The gap of CuZn is 0 eV, as it is metallic. Consider Cu2Ga2.4ZnS5.6, which has a gap of 2.3 eV. LiZnN possesses a gap of 1.98 eV. The gap of ZnSc₂S₄ is 2.1 eV. Going from Zn0.97Cd0.03Se to ZnO, the gap rises from 2.66 eV to 3.35 eV. Ag₂ZnGeS₄ has a wider gap (2.5 eV) than ZnTe (2.26 eV). How wide is the gap in Zn0.4Mg0.6WO4? It's 4.76 eV. ZnI₂ is characterized by a gap of 4.75 eV.